CuAlBr3Cl exhibits a band gap of 4.39 eV. How wide is the band gap in RbZn2BBr2O3? It's around 5.79 eV. The accepted value for the band gap of LaBr3 is about 5.3 eV. What is the band gap of AgBr? It is 2.6 eV. Cs2Au2Br6 is known to have a band gap of 1.6 eV. For BiOBr0.375I0.625, the band gap is about 1.76 eV.